Reported measurements

## Zn(GaO2)2 (Fd-3m)
Experimental results
electronic permittivity: 3.78

## KN3 (I4/mcm, in the basal plane)
Experimental results
electronic permittivity: 2.75

## LiGaO2 (Pna21, along b)
Experimental results
electronic permittivity: 2.9

## Al0.15Ga0.85N (P63mc, along c)
Experimental results
electronic permittivity: 4.95

## GaPO4 (P3121)
Experimental results
electronic permittivity: 2.57

## LiGaO2 (Pna21, along c)
Experimental results
electronic permittivity: 3.017

## SiO2 (P41212, along c)
Experimental results
electronic permittivity: 2.2

## Al2O3 (R-3c, alpha (corundum), in the basal plane, 300 K)
Experimental results
electronic permittivity: 3.068

## KNiF3 (Pm-3m)
Experimental results
electronic permittivity: 2.14

## CdSe (P63mc, along c)
Experimental results
electronic permittivity: 6

## NdGaO3 (Pnma, along b)
Experimental results
electronic permittivity: 4.22

## TbMnO3 (Pnma, orthorhombic distorted perovskite, along c)
Experimental results
electronic permittivity: 5.73

## MgSiP2 (I-42d, along c)
Experimental results
electronic permittivity: 7.622

## HgS (P3221, along c)
Experimental results
electronic permittivity: 8.4

## PbZr0.3Ti0.7O3 (P4mm, film, perovskite)
Experimental results
electronic permittivity: 5.82

## PbS (Fm-3m)
Experimental results
electronic permittivity: 17.2